Some typical values of the forbidden gap are 0 eV for CaTl3, 1.2 eV for Tl2S, 1.21 eV for TlInSe2, 1.86 eV for Tl6SeI4, 2.5 eV for CsTl0.9Cl3, 1.95 eV for TlGaSnSe4, 1.81 eV for TlBiP2S6, 1.08 eV for Tl2Sn(AsSe3)2, 0.34 eV for Tl4PbSe3 and 0 eV for TlMo6O17.